The band-gap energy is 2.26 eV for CsSnCl1.5Br1.5 and 2.8 eV for CrOCl.